| Compound | Eg (eV) |
|---|---|
| Ag₂SrGeS₄ | 1.73 |
| Tl₃TaS₄ | 2.6 |
| BaTiS₃ | 0.3 |
| CuGaS0.5Se1.5 | 1.87 |